Table 5. Bandgap of some solids
Material	E_g (eV)
GdV2BiO8	2.6
Gd1.05Sc0.95Se3	1.2